For UGa5Ni, the band gap is zero. Ga0.877In0.123As0.112Sb0.888 has a band gap of about 0.58 eV. The accepted value for the band gap of FeGa2.466Al0.534 is about 0.35 eV. E_g(Ga0.997B0.003Se) = 1.96 eV. CuGaSe0.75Te1.25 possesses a band gap of approximately 1.44 eV. For BaGa2SnSe6, the band gap is 1.95 eV.